Y₂Fe₁₄B is metallic, so its bandgap is 0 eV. Dinickel boride (Ni₂B) has no bandgap: it is a metal. Fe₅SiB₂ is a metal, with no bandgap. Take the bandgap of calcium boride (CaB₆) to be approximately 1.0 eV.